The band gap of LuPd₂Sn is 0 eV, as it is metallic. Lu0.5Ho0.5VO4 exhibits a band gap of approximately 3.68 eV. LuRh₅ is a metallic conductor, and has no band gap. The accepted value for the band gap of lanthanum lutetium oxide (LaLuO₃) is 5.6 eV. What is the band gap of CoLu₃? It has none, as it is a metal. LuIn₃ has no band gap: it is a metal.